Table 4. Gap of some solids
Material	E_g (eV)
LiBr	7.6
NaBrO₃	4.85
TlPb₂Br₃I₂	2.53
LaBr₃	5.3
KZn₂BO₃Br₂	5.93
Pb₂BO₃Br	3.33
CsSn0.66Ge0.34Br3	1.9
Cs2Sn0.25Ti0.75Br6	1.81
CsSn₂Br₅	3.3
Zn₂NBr	3.28